What is the band gap of tantalum nickel sulfide? It is approximately 0.27 eV. The band gap of CeNiGe2 is 0 eV, as it is metallic. What is the band gap of CaNi2As2? It has none, as it is a metal. The band gap of U3Bi4Ni3 is around 0.1 eV.